K2Mg0.5Zn2.5Se4
Forbidden gap: 3.06 eV

EuZn₂Sb₂
Forbidden gap: 0.45 eV

KZn₂BO₃Br₂
Forbidden gap: 5.93 eV

ZnGaTe₂
Forbidden gap: 1.2 eV

V₂Zn₃O₈
Forbidden gap: 2.96 eV

ZnI₂
Forbidden gap: 4.75 eV

BaZnSnSe₄
Forbidden gap: 1.88 eV

ZnGeN₂
Forbidden gap: 3.3 eV

ZnGa₆Pb₅S₁₅
Forbidden gap: 2.32 eV

ZnSnAs₂
Forbidden gap: 0.7 eV